composition & method & Eu2+ Stokes shift [eV] \\
\hline
RbBr (Fm-3m, from compiled spectroscopic data) & experiment & 0.17 \\
KI (Fm-3m) & experiment & 0.2 \\